Laboratory data

- H3CN2O (C2/c, 295 K): unit cell (measured) 7.22 Å³ per atom
- Cd0.7Mg0.3O (Fm-3m, rocksalt): unit cell (measured) a = 4.572 Å
- CeCrGe3 (P63/mmc, powder, hexagonal perovskite, 295 K): unit cell (measured) a = 6.14 Å, c = 5.711 Å
- LaCrO3 (Pnma, powder, orthorhombic perovskite, Pnma setting, 300 K): unit cell (measured) a = 5.483 Å, b = 7.769 Å, c = 5.507 Å